Experimental results

| formula | unit cell, experimental |
|---|---|
| AlFe1.8Ni0.2B2 (Cmmm) | a = 2.927 Å, b = 11.041 Å, c = 2.869 Å |
| Bi6V3O16 (Pnma, powder, alpha, orthorhombic Aurivillius-type, Pnma setting) | a = 5.471 Å, b = 17.256 Å, c = 14.924 Å |
| Fe3NiAs8 (Pnnm) | a = 5.231 Å, b = 5.955 Å, c = 2.969 Å |
| Rb2LiC3S3O9F9 (P21/c, 293 K) | 15.88 Å³ per atom |